K2HC3N3O3 is a wide-gap material whose band gap is around 4.94 eV.

Hf3N4 is a semiconductor with a band gap of around 1.8 eV.

CeN has a band gap of 0 eV. It is a metal.

Eg(Sr3.00N0.97O0.050Bi1.060) = 0.89 eV.

NbN0.8 is a metal, with no band gap.

The band gap of Nb2N is 0 eV, as it is metallic.

C22H22N2O2S2 is a semiconductor with a band gap of 2.73 eV.

C24H26N2O2S2 is known to have a band gap of 2.74 eV.

The band gap of VN0.80 is 0 eV, as it is metallic.

With a band gap of around 2.53 eV, C16H24Cl4CuN2 is a semiconductor.